Some typical values of the bandgap are 5.38 eV for Sr₂ScO₃F, 0 eV for ScCu, 2.13 eV for Sc₂Se₃, 4.74 eV for PrScO₃, 1.2 eV for NaScTe₂ and 4.24 eV for ScV0.1P0.9O4.